The bandgap is 5.79 eV for RbZn₂BBr₂O₃, 4.09 eV for LiNb0.3Ta0.7O3, 2.78 eV for Zn0.24Ga0.76N0.76O0.24, 7.21 eV for Sr₂Mg(BO₃)₂, 3.0 eV for Lu0.5Tb0.5VO4 and 4.82 eV for LaOI.